| Compound | E_g (eV) |
|---|---|
| LiNb0.55Ta0.45O3 | 3.97 |
| Pb2VO2(SeO3)2Cl | 2.41 |
| Ce4Se3O4 | 1.69 |
| Bi0.5Y0.5VO4 | 2.7 |
| Cu6Ge6O24H12 | 3.76 |
| SmHfO2N | 2.85 |
| lead(II) carbonate | 4.4 |
| chromic anhydride (CrO3) | 2.0 |
| Pb0.4Ca0.3Sr0.3MoO4 | 3.4 |
| Ga2O3 (β) | 4.85 |